How wide is the band gap in CuIn5S8? It's around 1.3 eV. LaInPt has no band gap: it is a metal. The band gap of In2FeS3.6Se0.4 is around 1.33 eV. BaIn2O4 is a semiconductor. Its band gap is around 2.8 eV.